What is the band gap of Ca2BN2Cl? It is 3.99 eV. Ba2Mg(BO2)6 (Eg = 6.97 eV) is an insulator. KB3P2S10 possesses a band gap of 3.49 eV. Mn2B is a metal, with no band gap.